Values from experiment

[lab-measured] Fe3Si (Fm-3m, roughly): Curie temperature = 840 K
[lab-measured] ErPd3S4 (Pm-3n, from the specific heat, on a polycrystal): Curie temperature = 0.65 K
[lab-measured] Fe2BO4 (P21/c): Curie temperature = 155 K
[lab-measured] B6CeCo12 (R-3m, of the Co moments, the lower end of a 130–140 K range, from magnetic measurements, on an arc-melted sample, for Co): Curie temperature = 130 K
[lab-measured] La(CoAs)2 (I4/mmm, with 1.98 Co atoms per formula unit, from the magnetic susceptibility's derivative, on a polycrystal): Curie temperature = 205 K
[lab-measured] Fe17N3Sm2 (R-3m, of the Fe moments, on a powder, for Fe): Curie temperature = 746 K
[lab-measured] CeRuSi2 (P21/m, by magnetisation, heat capacity and resistivity, on a polycrystal): Curie temperature = 12 K
[lab-measured] GaV4S8 (R3m, into a cycloidal phase that turns ferromagnetic near 6 K, by magnetic susceptibility and specific heat, on a single crystal): Curie temperature = 13 K
[lab-measured] EuB6 (Pm-3m, the upper of two ferromagnetic transitions): Curie temperature = 15 K